It takes 2.9 eV to lift an electron across the bandgap of InSbMoO₆. CuTa₂O₆'s bandgap is around 2.4 eV.